Band gap
- Si₄Al₂O₂N₆: 6.2 eV
- Ag₂In₂SiSe₆: 1.68 eV
- LaSi₁₀: 0 eV
- FeSi₂: 0.85 eV